Table 7. Energy gap of some solids
Material	E_g (eV)
CsCdDySe3	2.57
Cs2SnCl6	3.9
CsHgGdSe3	2.54
Cs2AgF4	2.2
CsGaSe3	2.17
Cs2LiVO4	3.7
CsCdTmTe3	2.01
Cs4GeP4Se12	2.0
Cs2ZnSn3Se8	2.12
Cs2NaFeCl6	2.07